Thorium oxide possesses a forbidden gap of approximately 5.75 eV.

Thulium orthochromite exhibits a forbidden gap of around 3.29 eV.

BaSr₂Sc₂Cu₂S₂O₅ has a forbidden gap of 3.21 eV.

Na₂Ta₄O₁₁ exhibits a forbidden gap of approximately 4.3 eV.

LaZnPO possesses a forbidden gap of 1.5 eV.

The forbidden gap of calcium metatantalate is approximately 4.0 eV.

The valence and conduction bands of Y₃GaO₆ are separated by 5.49 eV.

With a forbidden gap of about 8.8 eV, magnesium metasilicate is an insulator.

MgTi₂(PO₅)₂ exhibits a forbidden gap of 3.37 eV.

Plumbic oxide's forbidden gap is approximately 1.7 eV.